Task: give the experimental result for Lu(FeGe)6 (P6/mmm, powder).
Answer: unit cell a = 5.097 Å, c = 8.083 Å

Q: What unit cell has been measured for RbAg7S4 (P4/n)?
A: a = 11.001 Å, c = 8.511 Å, 21.46 Å³ per atom.

Task: give the experimental result for Pr2Rh3Ga (R-3m, polycrystal).
Answer: unit cell c = 11.948 Å

Q: What unit cell has been measured for Si3Bi4O12 (I-43d)?
A: a = 10.287 Å, 14.32 Å³ per atom.

Q: What unit cell has been measured for C6H3Br2NO2 (P21/m, 100 K)?
A: a = 3.972 Å, b = 14.164 Å, c = 6.797 Å.

Task: give the experimental result for EuFe2As2 (I4/mmm, ThCr2Si2-type tetragonal).
Answer: unit cell a = 3.907 Å, c = 12.114 Å

Task: give the experimental result for MgH2 (Pbcn, powder, 295 K).
Answer: unit cell a = 4.521 Å, b = 5.438 Å, c = 4.934 Å

Q: What unit cell has been measured for Fe1.5Mn1.5Sn0.75Sb0.25 (P63/mmc)?
A: a = 5.534 Å, c = 4.427 Å.

Task: give the experimental result for SmFeO3 (Pnma).
Answer: unit cell a = 5.592 Å, b = 7.706 Å, c = 5.398 Å, 11.63 Å³ per atom

Task: give the experimental result for Pr3Co11B4 (P6/mmm).
Answer: unit cell a = 5.14 Å, c = 9.763 Å, 12.41 Å³ per atom

Q: What unit cell has been measured for Sr3Fe2MoO9 (I4/m, 295 K)?
A: a = 5.561 Å, c = 7.847 Å.

Q: What unit cell has been measured for CuInS0.8Se1.2 (I-42d, 300 K)?
A: a = 5.677 Å, c = 11.418 Å.

Task: give the experimental result for K2TeBr0.6I5.4 (P21/c).
Answer: unit cell a = 7.96 Å, b = 8.13 Å, c = 13.87 Å

Q: What unit cell has been measured for Pb3Si2O7 (R-3c, powder)?
A: a = 10.13 Å, c = 38.7 Å.

Task: give the experimental result for RbBa2P5O15 (Pc, 173 K).
Answer: unit cell 14.94 Å³ per atom

Task: give the experimental result for Co1.2Mn1.8Ga (F-43m).
Answer: unit cell a = 5.844 Å

Task: give the experimental result for Ba2YCu4O8 (Cmmm).
Answer: unit cell a = 3.869 Å, b = 27.201 Å, c = 3.839 Å, 13.47 Å³ per atom

Q: What unit cell has been measured for Er4I5 (C2/m)?
A: 34.12 Å³ per atom.

Task: give the experimental result for NiCO3 (R-3c).
Answer: unit cell a = 4.612 Å, c = 14.735 Å, 9.05 Å³ per atom

Task: give the experimental result for Ba2YPaO6 (Fm-3m, powder).
Answer: unit cell a = 8.718 Å

Q: What unit cell has been measured for C7H6Br2 (P-1, 100 K)?
A: 12.28 Å³ per atom.

Task: give the experimental result for Mg5TaB3O12 (Pnma).
Answer: unit cell a = 9.37 Å, b = 9.441 Å, c = 9.33 Å, 9.83 Å³ per atom

Q: What unit cell has been measured for Na3AlH6 (P21/c, powder, monoclinic cryolite, P21/n setting)?
A: a = 5.39 Å, b = 5.514 Å, c = 7.725 Å.

Task: give the experimental result for C4H11P2O6N (P-1, 150 K).
Answer: unit cell 8.68 Å³ per atom